Energy gap
- GeIrLa: 0 eV
- Sr3GeOS4: 4.1 eV
- GeTa3: 0 eV
- MnFeCoGe: 0 eV
- Li0.1Zn0.9Ge1.1Ga0.9N3: 3.1 eV
- Mg2Ge0.8Si0.2: 0.71 eV